Band gap
- Hg₄K: 0 eV
- Li₂HgGeSe₄: 2.27 eV
- HgI: 2.37 eV
- HgIn₂Se₄: 1.45 eV
- Rb₂Hg₆S₇: 1.55 eV
- BaHgSnSe₄: 1.98 eV
- HgBr₂: 3.6 eV
- Cd0.2945Hg0.7055Te: 0.22 eV
- Hg₃NbF₆: 0 eV
- Hg₃AsSe₄I: 2.13 eV